Cu2CdGeS0.8Se3.2 possesses a gap of 1.45 eV. Cd4P2Cl3 has a wider gap (2.21 eV) than CdIn2Se4 (α) (1.51 eV). $E_g$(Cd0.89Mn0.11Te) = 1.75 eV.